Band gap
- YTaO₄: 5.1 eV
- Sr₄Ta₂O₉: 4.81 eV
- Ta₅Ge₃: 0 eV
- KTa0.5Nb0.5O3: 3.6 eV
- CoTa₂: 0 eV
- SnTa₃: 0 eV
- TaReSi: 0 eV
- Ta₄Pd₃Te₁₆: 0 eV
- CrTaO₄: 2.82 eV
- LaTaON₂: 2.0 eV